Li2ZnGeSe4
Band gap: 2.5 eV

La2TiZnO6
Band gap: 3.9 eV

ZnSnP2 (chalcopyrite)
Band gap: 1.66 eV

ZnO
Band gap: 3.35 eV

ZnFe2O4
Band gap: 1.9 eV

Cu5Zn8
Band gap: 0 eV

ZnFe4CoO8
Band gap: 1.31 eV

Sr2ZnGe2O7
Band gap: 4.31 eV

ZnSe
Band gap: 2.7 eV

ZnS0.7O0.3
Band gap: 3.1 eV